SnMo₆S₈ is a metal, with no band gap. MoB has no band gap: it is a metal. The valence and conduction bands of Ca0.95Mn0.05MoO4 are separated by 3.76 eV. AlBMo is a metal (Eg = 0 eV).